| compound | value [monolayers (nominal thickness)], experimental |
|---|---|
| LiBr (Fm-3m, film): Smallest nominal thickness down to which the energy gap of a LiBr film grown on Si(001), seen by scanning tunnelling spectroscopy, shows no change with thickness (the gap neither widens nor narrows on thinning to this value) | 1.2 |